| Material | Band gap (eV) |
|---|---|
| FeNbO4 | 2.05 |
| Fe2P | 0 |
| FeAsS | 0.78 |
| Ta7Fe3B8 | 0 |
| FeGa2.634Al0.366 | 0.4 |
| Sm(FeGe)2 | 0 |
| In2FeS3.6Se0.4 | 1.33 |
| KFeS2 | 0.35 |
| SrFe4Sb12 | 0 |
| K2Fe4O7 | 1.44 |